compound	unit cell (lab-measured)
BiCl3 (Pna21)	a = 7.67 Å, b = 6.28 Å, c = 9.16 Å, 27.58 Å³ per atom
Li2MoO4 (Fd-3m, powder)	a = 8.45 Å
C7H8ClNO6 (P-1, 223 K)	9.93 Å³ per atom
Na2Cu3Ge4O12 (P-1, 298 K)	12.12 Å³ per atom
Fe2NiSi (F-43m, inverse Heusler, Hg2CuTi type)	a = 5.671 Å
SrU(SeO4)2 (P-1, 193 K)	a = 5.672 Å, b = 6.763 Å, c = 11.262 Å
CsMnSb (P4/nmm, powder, 10 K)	a = 4.762 Å
NaMnP (P4/nmm, powder, 15 K)	a = 4.07 Å
Zr3Ag (P4/mmm)	a = 4.566 Å, c = 3.986 Å, 20.78 Å³ per atom
Co0.5Fe0.5Sb2O4F0.49 (P42/mbc, schafarzikite-type, fluorine in channels, 300 K)	a = 8.427 Å, c = 5.95 Å
UCoGa5 (P4/mmm)	a = 4.236 Å, c = 6.728 Å
FeMnVGa (Fm-3m, disordered L2_1-type Heusler, Fe/Mn mixed 50:50, 300 K)	a = 5.829 Å
BaLi4 (P63/mmc, 293 K)	a = 10.936 Å, c = 8.943 Å, 30.88 Å³ per atom
Li2SiO3 (Cmc21, 298 K)	a = 9.394 Å, b = 5.404 Å, c = 4.649 Å, 9.83 Å³ per atom
Ba2SmPaO6 (Fm-3m, powder)	a = 8.792 Å
CdSe (P63mc, powder, wurtzite, 300 K)	a = 4.301 Å, c = 7.015 Å
GdFe2 (Fd-3m)	a = 7.4 Å
K2TcF6 (P-3m1, 213 K)	a = 5.796 Å, c = 4.614 Å, 14.91 Å³ per atom
C5H5ON3 (P21/c, 291 K)	9.87 Å³ per atom
YNbO4 (C2/c)	a = 7.645 Å, b = 10.999 Å, c = 5.317 Å
CsAuCl4 (C2/c)	a = 12.923 Å, b = 6.171 Å
Ba2Mn2Si2O9 (Pbca, 293 K)	a = 8.568 Å, b = 10.741 Å, c = 18.287 Å, 14.02 Å³ per atom
EuFe2As2 (Fmmm, orthorhombic low-temperature phase, 10 K)	a = 5.55 Å, b = 5.5 Å, c = 12.06 Å
CuIn5S8 (Fd-3m)	a = 10.674 Å
K2AlF5 (P4/mmm)	a = 5.965 Å, c = 3.699 Å, 16.45 Å³ per atom
NiTe2 (P-3m1, powder, 295 K)	a = 3.855 Å, c = 5.266 Å
MoTe2 (Pmn21, powder, Td orthorhombic, Pmn21 setting, 3 K)	a = 3.465 Å, b = 6.307 Å
La2Co2Se2O3 (I4/mmm, powder, 295 K)	a = 4.071 Å, c = 18.425 Å
CsHSO4 (P21/c)	16.31 Å³ per atom
FeSO3 (R-3)	a = 12.748 Å, c = 7.841 Å, 12.26 Å³ per atom
Cu2ZnSnSe4 (I-4, powder)	c = 11.347 Å
H7C6NO2 (R-3, 90 K)	a = 24.934 Å, c = 5.242 Å, 9.80 Å³ per atom